formula, source, unit cell
"Pr2MoO6 (I-4c2, 295 K)", measured, "a = 5.7 Å, c = 31.68 Å, 14.3 Å³ per atom"